| Compound | E_g (eV) |
|---|---|
| U3Sb4Co3 | 0 |
| SrNb2V2O11 | 2.01 |
| Lu0.5Pr0.5VO4 | 3.21 |
| Ga5V2 | 0 |
| NdVO4 (zircon) | 3.72 |
| ferric vanadate | 2.1 |
| V3PN | 0 |
| hexavanadium tridecaoxide | 0.12 |
| vanadyl molybdate (VMoO5) | 1.6 |
| HfV2 | 0 |